Band gap
- Ca3Co4Sn13: 0 eV
- CaCl2: 10.5 eV
- Ca3WO6: 3.6 eV
- Ca2ZnN2: 1.6 eV